Table 2. Bandgap of some solids
Material	E_g (eV)
Mn(SbO2)2	2.65
Sm2Mn3Sb4S12	1.5
MnP	0
MnU6	0